ZnGaTe2 is a semiconductor whose bandgap is 1.2 eV. How wide is the bandgap in LaGaS2O? It's 3.0 eV. Cu0.59Ga0.575Ge0.42S2 is a semiconductor. Its bandgap is 2.41 eV. It takes 3.02 eV to lift an electron across the bandgap of InGaZn9O12.